| Compound | $E_g$ (eV) |
|---|---|
| nonacobalt octasulfide | 0 |
| Cs2InP2S7 | 3.24 |